By experiment, one obtains for Ni0.86Co0.11Bi0.99As1.02O5 (P-1) a unit cell of c = 6.829 Å. By experiment, one obtains for Bi2Te4Cl7 (P212121) a unit cell of a = 8.799 Å, b = 16.423 Å, c = 22.673 Å, 31.50 Å³ per atom. Measurements on Fe2.8Ti0.2O4 (Fd-3m) yield a unit cell of a = 8.415 Å. By experiment, one obtains for C5H9O3N3 (P21/c, 173 K) a unit cell of 9.45 Å³ per atom. Measurements on Ta0.8Hf0.2 (Im-3m) yield a unit cell of a = 3.351 Å. By experiment, one obtains for C15H24N2O4 (P1, 296 K) a unit cell of 8.55 Å³ per atom. By experiment, one obtains for C9H4S2 (P21/c, 296 K) a unit cell of 12.03 Å³ per atom. Measurements on C5H8NO (P-1, 150 K) yield a unit cell of 8.25 Å³ per atom.